Tetraarsenic tetrasulfide (As4S4) (E_g = 2.5 eV) is a semiconductor. As0.19P0.81 is a narrow-gap material whose band gap is about 0.2 eV. In0.91Ga0.09As's band gap is 0.47 eV. The band gap of As0.41P0.59 is approximately 0.19 eV. Another example is RuPAs, with a band gap of around 0.8 eV. Another example is Pb2As2S5, with a band gap of around 1.64 eV.